AgZnPS₄
Band gap: 2.76 eV

Li₂ZnGeSe₄
Band gap: 2.5 eV

Cu2.03Zn1.04Ge0.66Si0.31Se4
Band gap: 1.47 eV

CsZnYSe₃
Band gap: 2.41 eV

Mn0.47Zn0.53SiN2
Band gap: 3.8 eV

K₂Zn₃Se₄
Band gap: 3.0 eV